Band gap
- Tc₃W₂: 0 eV
- CsZnGdTe₃: 2.12 eV
- FeTe₂: 0.92 eV
- CoTeO₄: 2.42 eV
- CdTe: 1.48 eV
- Bi0.3Sb1.7Te3: 0.2 eV